The band gap is 3.75 eV for Sr2CaTeO6, 3.21 eV for BaSr2Sc2Cu2S2O5, 4.4 eV for SrTa2O6 (orthorhombic), 0 eV for Sr(ZnGe)2, 10.33 eV for strontium tetraborate and 1.75 eV for strontium orthoplumbate.